Gap
- Bi2TeSe2: 0.25 eV
- Ta3Pd3Te14: 0 eV
- lanthanum sesquitelluride (La2Te3): 1.4 eV
- UAsTe: 0 eV
- tellurium trioxide: 3.25 eV
- Ag8GeTe6: 0.43 eV